Values from experiment

CdTe (F-43m): Slope da/dx of the cubic lattice constant of zincblende Cd1-xMgxTe with the Mg fraction x on the Cd site, from the linear fit a = 6.481 - 0.071x Å for x below about 0.5 (negative: Mg shrinks the lattice) by measurement -> value -0.071 Å per unit x